Cu2CdGeS1.6Se2.4 is a semiconductor with a gap of around 1.61 eV. Take the gap of CsGaS₃ to be about 2.78 eV. The accepted value for the gap of CaCe₂S₄ is 2.15 eV. Cu2ZnSnS0.92Se3.08's gap is 1.19 eV.